Band-gap energy
- InSn: 0 eV
- RbSnAsS5: 2.07 eV
- Sn(IO3)4: 3.96 eV
- SnSe: 0.9 eV
- Mg2SnS4: 2.05 eV
- Na3CuSnSe4: 2.07 eV
- Cu3LiSn2O6: 2.2 eV
- SnTe: 0.18 eV
- Cs2SnI2Cl2: 2.62 eV
- Cu2NiSnSe4: 1.1 eV